Table 3. Band gap of some solids
Material	E_g (eV)
CrTaO4	2.82
AgNb0.35Ta0.65O3	3.0
Cd2GeO4	3.15
BaO3Os	0
LaTiO3	0.2
BaCoSO	1.3